Laboratory data

| compound | unit cell, measured |
|---|---|
| NaInGe2O6 (C2/c, 293 K) | 12.54 Å³ per atom |
| CeRhGe3 (I4mm, 300 K) | c = 10.032 Å |